Some typical values of the band gap are 1.7 eV for SrZn2P2, 1.32 eV for Co0.6Zn0.4Fe2O4, 4.36 eV for zinc tantalate (ZnTa2O6) and 3.25 eV for BaZnSnS4.